| Material | Bandgap (eV) |
|---|---|
| caesium lithium yttrium chloride (Cs2LiYCl6) | 7.5 |
| TlHgCl3 | 2.74 |
| CsPbBr2.4Cl0.6 | 2.41 |
| muriate of potash (KCl) | 8.5 |
| mercuric chloride | 4.4 |
| Cs5Cu3Cl6I2 | 3.74 |
| vanadium oxymonochloride | 2.0 |
| Cs2SnCl4.86Br1.14 | 4.03 |
| cesium sodium indium chloride (Cs2NaInCl6) | 4.9 |
| CeClO | 3.05 |